What is the band gap of Ba₂As₂Se₅? It is about 1.45 eV. $E_g$(Fe0.17ZrSe2) = 0.43 eV. $E_g$(LiIn₂CuSe₄) = 1.5 eV. Re₆Se₈Cl₂ is characterized by a band gap of around 1.58 eV. How wide is the band gap in K₃AgSn₃Se₈? It's around 1.8 eV. The conduction band of Tl₂Sn(AsSe₃)₂ lies 1.08 eV above its valence band.